Laboratory data

When In1.92Co0.08O3 (Ia-3, nanostructure, UV-visible) is measured, the band gap is 2.9 eV.